compound & method & unit cell \\
\hline
Mg2SiO4 (Pnma, olivine, 300 K) & experiment & a = 4.756 Å, b = 10.198 Å, c = 5.983 Å \\
Ce2S3 (Pnma) & experiment & a = 7.532 Å, b = 4.097 Å, c = 15.728 Å, 24.27 Å³ per atom \\
Ti0.984Nb0.016 (P6/mmm) & experiment & a = 4.627 Å, c = 2.831 Å \\
Li4SrN2 (I41/amd, tetragonal Li4SrN2 type) & experiment & a = 3.822 Å, c = 27.042 Å \\
Pt3Si (C2/m) & experiment & b = 7.765 Å \\
CaCO3 (R-3c) & experiment & a = 4.984 Å, c = 17.038 Å, 12.22 Å³ per atom \\
DyCoSi (Pnma) & experiment & a = 6.866 Å, b = 4.158 Å, c = 7.086 Å \\
CaMg2H24Cl6O12 (R-3) & experiment & a = 10.136 Å, c = 17.318 Å, 11.41 Å³ per atom \\
LaMn2Si2 (I4/mmm) & experiment & a = 4.114 Å, c = 10.611 Å, 17.96 Å³ per atom \\
LaAl2Ge2 (P-3m1, powder) & experiment & a = 4.297 Å, c = 7.013 Å \\
KVF3 (Pm-3m) & experiment & a = 4.131 Å, 14.10 Å³ per atom \\
BaSnF4O0.08 (Fm-3m) & experiment & a = 6.196 Å \\
UMn2Ge2 (I4/mmm) & experiment & a = 3.989 Å, c = 10.76 Å, 17.12 Å³ per atom \\
CaB2Rh2 (Fddd) & experiment & a = 5.832 Å, b = 9.24 Å, c = 10.606 Å, 14.29 Å³ per atom \\
In0.870Ag0.046Pd1.084 (Pm-3m) & experiment & a = 3.239 Å \\
LuPt2Sn (P63/mmc, powder, 295 K) & experiment & a = 4.48 Å \\
K2TeBr6 (Fm-3m) & experiment & a = 10.746 Å, 34.47 Å³ per atom \\
NdP5O14 (P21/c, 240 K) & experiment & 12.84 Å³ per atom \\
Ba0.3Sr0.7MoO4 (I41/a) & experiment & c = 12.26 Å \\
HoIr (Pm-3m) & experiment & a = 3.383 Å, 19.36 Å³ per atom \\
AmI2 (P21/c) & experiment & a = 7.677 Å, b = 8.311 Å, c = 7.925 Å \\
YbCo2Si2 (I4/mmm, powder, 295 K) & experiment & c = 9.689 Å \\
H13PtC6N3Cl2 (P21/c, 120 K) & experiment & 10.21 Å³ per atom \\
Gd3Nd2Si4 (Pnma, orthorhombic, 300 K) & experiment & a = 7.549 Å, b = 14.867 Å, c = 7.816 Å \\
AgAuF4 (I4/mcm) & experiment & a = 5.791 Å, c = 10.817 Å, 15.12 Å³ per atom \\
BaTiO3 (R3m) & experiment & a = 5.654 Å, c = 6.954 Å, 12.83 Å³ per atom \\
Tl2TeI6 (P21/c) & experiment & 40.12 Å³ per atom \\
Cu2H3ClO3 (R-3m) & experiment & a = 6.827 Å, c = 14.041 Å, 10.50 Å³ per atom \\
RhB1.1 (P63/mmc) & experiment & a = 3.309 Å, c = 4.224 Å \\
PtAl2 (Fm-3m, film, 295 K) & experiment & a = 5.941 Å \\
NdAuSb (P63/mmc, powder, YPtAs-type hexagonal, 298 K) & experiment & a = 4.58 Å, c = 16.477 Å \\
ErAgSn (P-62m) & experiment & a = 7.287 Å, c = 4.456 Å \\